SrFeO3 (Pm-3m): Mean formal valence of Fe, estimated from Mössbauer spectra, in SrFe0.8Ru0.2O3 (20% of the Fe replaced by Ru), lowered from the nominal 4+ of SrFeO3; Ru doping turns the helimagnetic metal into a spin-glass insulator by measurement -> value 3.75 elementary charges (formal valence)